Band gap
- Cs2NaVCl6: 2.64 eV
- Cs3Sb2Cl9: 3.0 eV
- Cs2SnCl4.25Br1.75: 3.77 eV
- GdBi2ClO4: 2.34 eV
- Cs2FeAgCl6: 1.55 eV
- Ca3Fe2Cl2O5: 2.08 eV
- Cs2NaInCl6: 4.9 eV
- CsMgCl3: 8.5 eV
- CsTl0.84Cl3: 2.5 eV
- RbPb2Cl2Br3: 3.62 eV